For CePt3B, the gap is zero.

B2O3 possesses a gap of 9.0 eV.

What is the gap of KB3P2S10? It is about 3.49 eV.

What is the gap of LaB4? It has none, as it is a metal.